Measured properties

CuI (F-43m, film, zinc blende (gamma), 300 K) | measured | highest zone-centre phonon 120 cm⁻¹
Sb2Te3 (R-3m, film, rhombohedral) | measured | highest zone-centre phonon 170 cm⁻¹